Measured properties

Experiments find that B13N2 (R-3m, powder, along c, 298 to 1273 K) has a linear thermal expansion coefficient of 8.9 10⁻⁶/K.
Experiments find that Fe2N0.91 (P6322, 295 to 573 K) has a linear thermal expansion coefficient of 22.9 10⁻⁶/K.
Experiments find that Ta2AlC (P63/mmc, powder, along c, 298 to 1073 K) has a linear thermal expansion coefficient of 6.4 10⁻⁶/K.
Experiment gives B6P (R-3m, powder, along c, 298 to 1280 K) a linear thermal expansion coefficient of 6.5 10⁻⁶/K.
Experiment gives NaBr (Fm-3m, 300 K) a linear thermal expansion coefficient of 42.3 10⁻⁶/K.
Experiments find that Au0.2Ag0.8 (Fm-3m, 273 to 373 K) has a linear thermal expansion coefficient of 17.2 10⁻⁶/K.
Experiment gives B (R-3m, powder, along c, 298 to 1280 K) a linear thermal expansion coefficient of 5.4 10⁻⁶/K.
Experiments find that C4H4N6O5 (P21/c, along b, 303 to 473 K) has a linear thermal expansion coefficient of 68.2 10⁻⁶/K.